Values from experiment

- LaLuO3 (Pnma): Ce3+ absorption energy (measured) 3.71 eV